Some typical values of the band gap are 1.9 eV for SnS1.6Se0.4, 2.01 eV for SnS1.88Se0.12, 0 eV for CoSn, 4.0 eV for SrSn0.8Al0.2O3, 0 eV for Ce2Sn5, 4.09 eV for MgSn(OH)6, 3.88 eV for Na3Sn2ClF6, 1.1 eV for Sn2S3, 2.42 eV for CsSnBrCl2 and 1.51 eV for Tl4Sn5S12.